E_g(C₂₄H₅₆BiI₉N₄) = 1.58 eV. KPbBiSe₃'s bandgap is around 0.58 eV. BiLi is metallic, so its bandgap is 0 eV. BiRu is a metal, with no bandgap. Another example is Bi₄O₇, with a bandgap of 1.82 eV. Bi₆Tl₃ has a bandgap of 0 eV. It is a metal.